E_g(SnS1.62Se0.38) = 1.79 eV.

Copper cobalt sulfide is a metallic conductor, and has no bandgap.

The accepted value for the bandgap of ZnS0.7O0.3 is about 3.1 eV.

Ditin trisulfide (Sn₂S₃) exhibits a bandgap of 1.1 eV.